Some typical values of the band gap are 3.06 eV for Sr₂SnS₃F₂, 0 eV for U₂SnRh₂, 1.98 eV for Ga₂GeSnSe₆, 3.59 eV for Cs2SnCl2.97Br3.03, 1.08 eV for SnS and 0 eV for NbSn₂.